Cs₄Cd(BiCl₆)₂ ($E_g$ = 3.2 eV) is a wide-gap material. Li₂CdSiS₄'s gap is 3.76 eV. Cadmium gallate (CdGa₂O₄) ($E_g$ = 3.5 eV) is a wide-gap material. For CsCdTmTe₃, $E_g$ = 2.01 eV. The gap of cadmium metal (Cd) is 0 eV, as it is metallic. Ba₂Cd₂Cu₂S₅ exhibits a gap of approximately 2.21 eV.